CuFeO₂ has a band gap of 1.5 eV. How wide is the band gap in FeP₂? It's 0.37 eV. What is the band gap of Fe₂B? It has none, as it is a metal. EuFe₂As₂ is a metal (Eg = 0 eV). For FeNb₂O₆, Eg = 2.08 eV. K₂FeGe₃Se₈ exhibits a band gap of approximately 1.95 eV.